LaS0.513Se0.487F exhibits a bandgap of 2.35 eV.

With a bandgap of 1.0 eV, LaMnPO is a semiconductor.

It takes 2.31 eV to lift an electron across the bandgap of lanthanum copper oxytelluride (LaCuOTe).

Lanthanum monosulfide is a metal, with no bandgap.

Another example is LaMg0.6667Ta0.3333O3, with a bandgap of 4.6 eV.

LaNi12B6 is a metal, with no bandgap.

LaNi2P2 is a metal, with no bandgap.

La2C2I2 is a metal, with no bandgap.

LaPdBi exhibits a bandgap of 0.05 eV.

LaOs4Sb12 is a metallic conductor, and has no bandgap.